The energy gap is 2.09 eV for tetraboron carbide (B4C) and 0 eV for niobium monoboride (NbB).